| Material | Eg (eV) |
|---|---|
| RbTiPO₅ | 3.35 |
| lanthanum titanium trioxide (LaTiO₃) | 0.2 |
| cadmium titanate (CdTiO₃) | 2.8 |
| PtTi₃ | 0 |
| zirconium titanate | 3.65 |
| Ti0.875V0.125O2 | 2.59 |